{"formula": "ZrSi2 (Cmcm, film): Mean second-shell Zr-Zr distance (±0.02 Å) in C49 ZrSi2 with 32% of the Si replaced by Ge, at room temperature; it is 3.67 Å in pure ZrSi2 and grows with Ge content", "source": "lab-measured", "value [A]": 3.69}
{"formula": "GaN (P63mc, film): Length of the basal Sc-N bonds (X-ray polarisation perpendicular to c) in wurtzite ScxGa1-xN at x = 0.059; the matching Ga-N bond in pure GaN is 1.947 A", "source": "lab-measured", "value [A]": 2.05}
{"formula": "Cu3SbS4 (I-42m, powder): Average (Sb,Sn)-S bond length at the Sb site with 40% of Sb replaced by Sn, up from 2.373 A in undoped Cu3SbS4", "source": "lab-measured", "value [A]": 2.379}
{"formula": "CuH3C4IN (P-1, 110 K): Shortest Ag-Ag distance in the metal-iodide staircase chain at 110 K when all the Cu in layered Cu2I2(1,5-naphthyridine) is replaced by Ag; longer than the shortest Cu-Cu distance, 2.7093 A at 294 K, in the unsubstituted crystal", "source": "lab-measured", "value [A]": 2.9277}
{"formula": "CaMoO4 (I41/a): Lattice constant a of scheelite CaMoO4 under a hydrostatic pressure of 3.65 GPa, down from 5.222 A at ambient pressure", "source": "lab-measured", "value [A]": 5.1605}
{"formula": "Se (P3121, powder): Lattice constant c (hexagonal axes) of the beta-Po-type rhombohedral phase Se-V (R-3m), formed by compressing trigonal Se, measured at 94 GPa and room temperature", "source": "lab-measured", "value [A]": 2.9086}
{"formula": "Li2O (Fm-3m, powder, 295 K): Lattice constant a of anticotunnite (Pnma) Li2O near 50 GPa at room temperature, formed from antifluorite (Fm-3m) whose cubic a is 4.126 A at that pressure", "source": "lab-measured", "value [A]": 4.518}
{"formula": "SrSiO3 (Pm-3m, 298 K): Cubic lattice constant a of perovskite SrSiO3 compressed to a pressure of 37.8 GPa, at 298 K", "source": "lab-measured", "value [A]": 3.5034}
{"formula": "SiC (R3m, 15-layer polytype): In-plane lattice constant a of wurtzite 2H-SiC (P63mc; a second study gives 3.076 A), against 3.080 A for rhombohedral 15R-SiC (R3m, hexagonal axes) from a separate study: a is unchanged within the scatter between studies. The value is the 2H constant itself, not the difference", "source": "lab-measured", "value [A]": 3.079}
{"formula": "CdTe (F-43m, powder): Distance from Se substituting for Te in CdTe (4% of Te sites) to its second-neighbour Te shell; shorter than the host Te-Te distance of 4.583 Å, an inward relaxation", "source": "lab-measured", "value [A]": 4.53}
{"formula": "InTe (I4/mcm, powder, 80 K): Distance from Se on a Te site to its two closest chalcogen atoms (third shell), with 20% of the Te in InTe replaced by Se (uncertainty 0.015 A)", "source": "lab-measured", "value [A]": 3.823}
{"formula": "ZrGe2 (Cmcm, film): Mean second-shell Zr-Zr distance (+/-0.02 A) in C49 Zr(Ge1-xSix)2 with a fraction x = 0.50 of the Ge replaced by Si", "source": "lab-measured", "value [A]": 3.72}
{"formula": "LaMnPO (P4/nmm, powder): Lattice constant a of tetragonal LaMnPO under a pressure of 14 GPa, down from 4.05786 A at zero pressure", "source": "lab-measured", "value [A]": 3.9534}
{"formula": "Pd (Fm-3m, 300 K): Cubic lattice constant a of fcc Pd compressed to 48.1 GPa at 300 K (quasi-hydrostatic, KCl medium; uncertainty about 0.002 A)", "source": "lab-measured", "value [A]": 3.6828}
{"formula": "K2UO4 (I4/mmm, powder, 295 K): Length of the four equatorial Np-O bonds when all the U in K2UO4 is replaced by Np (isostructural K2NpO4), at room temperature; the equatorial U-O bonds of K2UO4 are 2.166 A in the same study", "source": "lab-measured", "value [A]": 2.149}